Experimental results

U2TlSe6 (Immm, 100 K) by measurement -> unit cell a = 4.039 Å, b = 5.552 Å, c = 21.646 Å, 26.97 Å³ per atom
YbCl3 (C2/m) by measurement -> unit cell a = 6.74 Å, b = 11.66 Å, c = 6.38 Å
K3VO8 (I-42m, powder) by measurement -> unit cell a = 6.694 Å
Th0.85U0.1Ca0.05Ti2O6 (C2/m, doped, brannerite (monoclinic)) by measurement -> unit cell a = 9.817 Å
Dy2MgSi2 (P4/mbm) by measurement -> unit cell a = 7.138 Å, c = 4.191 Å, 21.36 Å³ per atom
C9H10ClNO (P-1, 293 K) by measurement -> unit cell 10.22 Å³ per atom
CdNiH8C6S6N8 (P21/c, 90 K) by measurement -> unit cell 15.02 Å³ per atom
BiF3 (Pnma, powder) by measurement -> unit cell a = 6.56 Å, b = 7.017 Å, c = 4.845 Å
Mg2Ni3P (R-3m) by measurement -> unit cell a = 4.971 Å, c = 10.961 Å
TlPd3 (I4/mmm, powder) by measurement -> unit cell a = 4.107 Å, c = 15.303 Å
Co2SiO4 (Pnma, powder) by measurement -> unit cell c = 4.784 Å
Cs2AgSbCl6 (Fm-3m, 213 K) by measurement -> unit cell a = 10.664 Å, 30.32 Å³ per atom